Au₃Cu has a band gap of 0 eV. It is a metal. $E_g$(CsAu(IO₃)₄) = 2.6 eV.